CuInSe2 (I-42d, powder, along c, 300 K) was studied experimentally, and its linear thermal expansion coefficient equals 7.61 10⁻⁶/K.
As measured, NaAlSi3O8 (P-1, 295 K) is found to have a linear thermal expansion coefficient of 9.63 10⁻⁶/K.